| Crystal | Energy gap (eV) |
|---|---|
| Sr2GaO3CuS | 2.43 |
| Zn0.24Ga0.76N0.76O0.24 | 2.78 |